Some typical values of the bandgap are 5.4 eV for KSc(SeO3)2, 0.24 eV for Ca2Os2O7, 1.3 eV for OsAsS, 0 eV for CeOs2, 0 eV for OsMo and 0 eV for OsBe2.